Bi0.3Sb1.7Te3
Band gap: 0.2 eV

Bi2InNbO7
Band gap: 2.7 eV

BiSeI
Band gap: 1.32 eV

SrFBiS2
Band gap: 1.07 eV

GdV2BiO8
Band gap: 2.6 eV

Bi2Te3
Band gap: 0.15 eV

SrPt2Bi2
Band gap: 0 eV

TlBiP2S6
Band gap: 1.81 eV

Au2Bi
Band gap: 0 eV

BiOBr
Band gap: 2.75 eV